Bandgap
- ruthenium tetraphosphide: 0.38 eV
- CeORuP: 0 eV
- LaRu4Sb12: 0 eV
- TiSiRu2: 0.24 eV